TlI (Pm-3m, polycrystal, 300 K): Pressure at which orthorhombic (Cmcm) TlI transforms to the CsCl type at 300 K; Cmcm is the stable form below this pressure and the CsCl type above it by measurement -> value 4.8 kbar
C2HgN2S2 (C2/m): Approximate pressure down to which the high-pressure phase II of Hg(SCN)2 persists on decompression before reverting to the ambient monoclinic phase I (hysteresis of the first-order transition that occurs near 35 kbar on compression) by measurement -> value 3 kbar
Cs (Im-3m): Pressure at which bcc caesium (Cs-I) transforms to fcc (Cs-II) at room temperature, the lowest of the reported values reviewed; bcc is stable below it and fcc above by measurement -> value 21.6 kbar
TeO2 (P212121): Room-temperature pressure of the second-order transition between tetragonal paratellurite (P41212, the mirror image of P43212) and its high-pressure orthorhombic P212121 distortion (not gamma-TeO2). The tetragonal phase is stable below this pressure and the orthorhombic phase above it by measurement -> value 9 kbar
HgS (F-43m, powder): Approximate pressure at which zinc-blende HgS with 2.8% of the Hg replaced by Co starts to turn into the cinnabar phase on loading (the change is complete at about 22 kbar) by measurement -> value 7 kbar
GaSb (F-43m): Hydrostatic pressure (±2 kbar) above which highly Se-doped GaSb turns transparent in the far infrared, as the shallow Se donors become deep (probably DX) centres and trap the free electrons by measurement -> value 9.8 kbar
Au2Mn (I4/mmm, tetragonal, 2 K): spiral spin to ferromagnetic transition, from disappearance of the magnetoresistance peak by measurement -> value 16.4 kbar